RhZr has a band gap of 0 eV. It is a metal.

GdRh3B has no band gap: it is a metal.

Rh2O3 (I) is a semiconductor whose band gap is about 1.4 eV.

LaRh2 has no band gap: it is a metal.

For La2Rh3Ge5, the band gap is zero.

HfRh3 is a metal, with no band gap.